Some typical values of the band gap are 1.08 eV for Ba2YGaTe5, 1.6 eV for barium triselenide, 3.7 eV for BT4 and 2.22 eV for BGGSe (BaGa2GeSe6).